Band gap
- Cs3Bi2Br6.75Cl2.25: 2.67 eV
- Cs3Bi2Br9: 2.54 eV
- CsSnIBr2: 1.65 eV
- CsSnBr2Cl: 2.1 eV